The band-gap energy is 3.1 eV for aluminum selenide (Al2Se3) and 2.3 eV for Mg(ScSe2)2.